SnS1.2Se0.8
Forbidden gap: 1.71 eV

Nb5Se4
Forbidden gap: 0 eV